Some typical values of the forbidden gap are 2.19 eV for Cs2BiAgBr6, 2.2 eV for Li0.5Ag0.5GaSe2, 0 eV for AgIn2 and 0.9 eV for Ag3AuSe2.